The valence and conduction bands of MgSnN2 are separated by 2.3 eV.

Take the band gap of MgSrSnSe4 to be around 1.8 eV.

It takes around 1.6 eV to lift an electron across the band gap of Cu2MgSnS4.

Another example is BaMgF4, with a band gap of approximately 9.5 eV.